Gap
- Mo5Ge3: 0 eV
- germanium phosphide (GeP): 0.9 eV